Osmium has a bandgap of 0 eV. It is a metal.

OsSiZr is a metal, with no bandgap.